$E_g$(Pr4Se3O4) = 1.87 eV. PrLuSe3's forbidden gap is 1.56 eV. Consider Pr2O3, which has a forbidden gap of about 3.8 eV. PrPt3Si is metallic, so its forbidden gap is 0 eV.